## InAs (P63mc, nanostructure, 10 K): Fundamental band gap of wurtzite InAs minus that of zinc blende InAs at 10 K; positive means the gap narrows on going from wurtzite to zinc blende
Measured results
value: 60 meV